Values from experiment

compound	Young's modulus (experimental) [GPa]
B6O (R-3m, polycrystal, 99% dense)	484
Fe2B (I4/mcm)	290